The band gap in CeYbS3 amounts to about 1.3 eV. CuPbAsS3 possesses a band gap of approximately 1.33 eV. The band gap of NaMo6S8 is 0 eV, as it is metallic. Ba3In2Cu2S2O5 is a semiconductor with a band gap of about 1.77 eV. The conduction band of Na8Pb2(Ge2S6)2 lies approximately 2.43 eV above its valence band. Consider CrAg(PS3)2, which has a band gap of about 1.32 eV.